compound & method & optical gap [eV] \\
\hline
CH4N2O (P-421m, optical data) & experiment & 6.18 \\
MnZnTe2 (F-43m, UV-vis-NIR absorption edge) & experiment & 2.0 \\
YMnO3 (P63cm, powder, absorption edge) & experiment & 1.35 \\
BN (P63/mmc, hexagonal (hBN), electron energy loss spectroscopy) & experiment & 5.9 \\
PbTe0.99I0.01 (Fm-3m, diffuse reflectance (DRIFTS), 295 K) & experiment & 0.39 \\
Cd0.6Zn0.4O (Fm-3m, film, Transmission and reflection) & experiment & 3.0 \\
Nb3Se12I (P4/mnc, optical conductivity edge) & experiment & 0.5 \\
WS1.12Se1.00 (P-6m2, 1 layer, optical absorption edge) & experiment & 1.75 \\
Sr2Si5N8 (Pmn21, at an unstated temperature, by diffuse reflection, on a powder) & experiment & 4.68 \\
MgAl2S4 (Pnma, at 13 K, by optical absorption, on a single crystal) & experiment & 4.33 \\
Cs3(Sb0.43Bi0.57)2Br9 (P-3m1, layered vacancy-ordered perovskite, UV-vis reflectance) & experiment & 2.34 \\
CrSBr (Pmmn, exciton resonance from polarised reflectance, 295 K) & experiment & 1.34 \\
La4Se3O4 (Amm2, roughly, at an unstated temperature, by diffuse reflectance) & experiment & 1.9 \\
TiO2 (I41/amd, film, UV-vis transmittance) & experiment & 3.3 \\
ErMnO3 (P63cm, powder, absorption edge) & experiment & 1.35 \\
KAg2PS4 (I-42m, at an unstated temperature, from a Tauc plot) & experiment & 2.92 \\
SnO (P4/nmm, nanostructure, 1 layer, electron energy-loss onset (method as given in a later review)) & experiment & 4.2 \\
Zr0.8Ti0.2S3 (P21/m, diffuse reflectance) & experiment & 1.65 \\
C24H16 (P21, film, UV-vis absorption onset (562 nm)) & experiment & 2.21 \\
In2Se3 (P61, at an unstated temperature, from a Tauc plot of absorption, on a film) & experiment & 1.87 \\
LaScO3 (Pnma, from extrapolating the direct absorption edge, at an unstated temperature, by spectroscopic ellipsometry, on a film) & experiment & 5.72 \\
KTiAsO5 (Pna21, polarized transmission, along b) & experiment & 3.22 \\
Gd3Ga3Al2O12 (Ia-3d, garnet, photoluminescence excitation spectroscopy, 6 K) & experiment & 5.96 \\
WS1.3Te0.7 (P63/mmc, nanostructure, 1 layer, photoluminescence) & experiment & 1.75 \\
SrAlSiH (P3m1, at an unstated temperature, by optical absorption) & experiment & 0.63 \\
Cs3ZnI5 (Pnma, zero-dimensional halide with isolated ZnI4 tetrahedra, diffuse reflectance) & experiment & 4.33 \\
Tl4CdI6 (P4/mnc, at an unstated temperature) & experiment & 2.8 \\
PbWO4 (I41/a, room-temperature reflectance maximum) & experiment & 4.2 \\
RbTiPO5 (Pna21, polarized transmission, along c) & experiment & 3.22 \\
NaH4C3N3O4 (P-1, powder, UV/Vis absorption edge) & experiment & 5.06 \\
Sr2Cu(ClO)2 (I4/mmm, roughly, at the peak of the charge-transfer exciton, at an unstated temperature, from the optical absorption spectrum) & experiment & 2.0 \\
Sn0.909B0.091O2 (P42/mnm, film, transmittance) & experiment & 3.73 \\